The bandgap of CsCu5S3 is 1.41 eV.

It takes 0.38 eV to lift an electron across the bandgap of NbS3 (P21/m).